Cu (Fm-3m, 1350 K): Mixing enthalpy of disordered fcc Cu-Pd with 90 at.% Pd at 1350 K, per atom of alloy, relative to pure solid Cu and Pd (negative is exothermic) by measurement -> value -0.0392 eV/atom